| Material | Gap (eV) |
|---|---|
| Cs₂Hg₃S₄ | 2.81 |
| Cu₂HgSnS₄ | 0.9 |
| Hg₂GeSe₄ | 1.17 |
| Hg₃Zr | 0 |
| Tl₂HgGeSe₄ | 1.28 |
| Cd0.277Hg0.723Te | 0.2 |